Table 3. Band gap of some solids
Material	Eg (eV)
In0.4Ga1.6HgSe4	1.99
LaFS0.51Se0.49	2.35
K₄GeSe₄	2.46
CsInSn₂Se₆	1.78
Ga0.995B0.005Se	1.96
Na₈Mn₂(Ge₂Se₆)₂	1.95